Bandgap
- lithium zinc nitride (LiZnN): 1.98 eV
- Li₂HfTeO₆: 3.98 eV
- lithium nickel dioxide: 0.4 eV
- lithium indium ditelluride (LiInTe₂): 1.5 eV
- LiAlB₁₄: 1.82 eV
- lithium zinc phosphide (LiZnP): 2.04 eV